Experimental results

## Ca2MgSi2O7 (P-421m)
Measured results
unit cell: a = 7.83 Å, c = 5.01 Å, 12.8 Å³ per atom

## C4H4ClO3 (P21/c, 150 K)
Measured results
unit cell: 11.0 Å³ per atom

## CuPd (Pm-3m, polycrystal)
Measured results
unit cell: a = 2.98 Å

## YbZn2Sb2 (P-3m1)
Measured results
unit cell: a = 4.44 Å